Reported measurements

ErNiSb (F-43m, ceramic, half-Heusler (MgAgAs type), 300 K) was studied experimentally, and its mean speed of sound equals 2.8 km/s.

As measured, MoAlB (Cmcm, ceramic, layered orthorhombic MoAlB, 300 K) is found to have a mean speed of sound of 5.4 km/s.

TeO2 (P43212, 303 K) was studied experimentally, and its mean speed of sound equals 1.9 km/s.

Nb0.8CoSb (F-43m, 98% dense, 295 K) was studied experimentally, and its mean speed of sound equals 3.3 km/s.

As measured, Pb7Bi4Se13 (C2/m, ceramic, monoclinic lillianite) is found to have a mean speed of sound of 1.6 km/s.

As measured, Fe (Im-3m, polycrystal, 300 K) is found to have a mean speed of sound of 3.5 km/s.

As measured, ReB2 (P63/mmc, hexagonal ReB2 type, 295 K) is found to have a mean speed of sound of 5.2 km/s.

As measured, LaAlNi4 (P6/mmm, 3 K) is found to have a mean speed of sound of 3.1 km/s.